Laboratory data

Q: What unit cell has been measured for LuHg3 (P63/mmc, powder)?
A: a = 6.46 Å, c = 4.85 Å.

Q: What unit cell has been measured for Cd(InTe2)2 (I-42m)?
A: a = 6.23 Å, c = 12.48 Å.